{"formula": "InN (P63mc, film): Mean In-Ga second-neighbour distance, seen from In, with 39.9% of the In in InN replaced by Ga (uncertainty 0.02 A; In-In is 3.52 A in pure InN)", "source": "measured", "value [A]": 3.37}
{"formula": "ZnS (F-43m, film): Nearest-neighbour Se-Zn bond length around Se on the S site in zinc-blende ZnS0.36Se0.64 (uncertainty 0.01 A; 2.45 A in pure ZnSe in the same study)", "source": "measured", "value [A]": 2.44}
{"formula": "TaSe2 (P63/mmc, 3-layer polytype, powder, 3 K): In-plane lattice constant a of TaSe2 after the change from 2H to trigonal prismatic 3R (R3m), at 3 K (absolute value; nearly the same as in 2H, whose threefold supercell has a = 10.2976 A in the same study)", "source": "measured", "value [A]": 3.431}
{"formula": "TaSi2 (P6422): Lattice constant c of right-handed P6222 TaSi2, the mirror image of P6422 (absolute value, not a difference); two left-handed P6422 crystals in the same study gave 6.5550 and 6.5672 A, so the change of hand shifts c by less than the scatter between crystals", "source": "measured", "value [A]": 6.5604}
{"formula": "Na3YCl6 (P21/c, powder): Lattice constant a (hexagonal axes, Z = 3) of the rhombohedral R-3 polymorph of Na3YCl6, to which the monoclinic P21/c phase transforms", "source": "measured", "value [A]": 6.9685}
{"formula": "AlHO2 (Pmn21, powder): Mean Al-O bond length at 9.2 GPa in the 74% deuterated crystal, down from 1.925 A at ambient pressure", "source": "measured", "value [A]": 1.896}
{"formula": "NaAlSi (P4/nmm, powder, 295 K): Lattice constant a under 5.2 GPa of hydrostatic pressure (compression on all axes, not biaxial strain), down from 4.16 Å at 0.25 GPa", "source": "measured", "value [A]": 4.05}
{"formula": "NiO (R-3m, film): Cubic (rock-salt cell) lattice constant of an annealed NiO film with 0.3 at.% Nb (about 0.6% of the cations); larger than the 4.1775 A of the undoped film made alike", "source": "measured", "value [A]": 4.183}
{"formula": "Si (Fd-3m, film, 4.2 K): Wavelength of the no-phonon band-edge exciton emission (excitonic gap) of relaxed Si1-xGex at nominal Ge fraction x = 0.25, at 4.2 K; a longer wavelength means a narrower gap", "source": "measured", "value [A]": 11730}
{"formula": "SbO2 (C2/c, powder, 296 K): Lattice constant a of beta-Sb2O4 (C2/c) under 9.2 GPa of quasi-hydrostatic (not uniaxial) compression, down from 12.1155 A at zero pressure", "source": "measured", "value [A]": 11.896}
{"formula": "InTe (I4/mcm, powder, 80 K): Distance from Ga to the two metal atoms of its own chain along c (second shell, uncertainty 0.028 A) in In0.8Ga0.2Te at 80 K; Ga sits on the tetrahedral In(1) site, not the 10-fold In(2) site", "source": "measured", "value [A]": 3.497}
{"formula": "CdO (Fm-3m, powder, 295 K): Nearest-neighbour Cd-O distance in CdO with 10% of the Cd replaced by Ca, at room temperature (2.347 A in pure CdO)", "source": "measured", "value [A]": 2.35}
{"formula": "GaAs (F-43m, film): End point at x = 1 (hypothetical zincblende GaBi) of the straight line fitted to the strain-free lattice constant of GaAs1-xBix measured for x up to 0.194; the lattice expands as Bi replaces As (uncertainty 0.05 A)", "source": "measured", "value [A]": 6.33}
{"formula": "Ti3GeC2 (P63/mmc, powder, 295 K): Lattice constant a under a quasi-hydrostatic pressure of 12.05 GPa at room temperature, down from 3.084 A at zero pressure", "source": "measured", "value [A]": 3.027}
{"formula": "CaO (Fm-3m, powder, 295 K): Cd-O nearest-neighbour bond length around Cd in rocksalt CaO with 40% of the Ca replaced by Cd, at room temperature (shorter than half the lattice constant)", "source": "measured", "value [A]": 2.368}
{"formula": "FeSi (Pm-3m, film, (111) face): Critical thickness for phase stability of CsCl-type FeSi films grown on Si(111): thicker films transform to bulk-stable epsilon-FeSi on annealing near 300 degC, while thinner ones keep the CsCl symmetry and take up Si", "source": "measured", "value [A]": 15}